| Crystal | Band gap (eV) |
|---|---|
| PdSb | 0 |
| SbI3 | 2.3 |
| Bi3SbO7 | 2.71 |
| Cu2Sb | 0 |
| Cs3Sb0.26Bi1.74Cl9 | 2.95 |
| Cs(SbS2)2 | 2.05 |
| KSb | 0.9 |
| Sm2Mn3Sb4S12 | 1.5 |
| Nd4InSbS9 | 2.12 |
| GeSbBiTe4 | 0.2 |